| Compound | Gap (eV) |
|---|---|
| SrFe4As12 | 0 |
| Er2Fe3Si5 | 0 |
| iron orthoniobate (FeNbO4) | 2.05 |
| ZFO | 1.9 |
| Ba2FeSbS5 | 0.95 |
| MnFeCoGe | 0 |